Some typical values of the band gap are 0 eV for Pt₂Y₃, 2.5 eV for Y₄Si₃S₁₂, 2.8 eV for YIG (Y₃Fe₅O₁₂), 2.7 eV for YVSe₂O₈, 0 eV for yttrium platinum borocarbide and 0 eV for Re₃Si₅Y₂.